| Crystal | $E_g$ (eV) |
|---|---|
| CsTaWO6 | 3.5 |
| Sr2CaWO6 | 3.6 |
| NaLa(WO4)2 | 4.07 |
| LaWN3 | 1.2 |
| WSe2 | 1.2 |
| WB2 | 0 |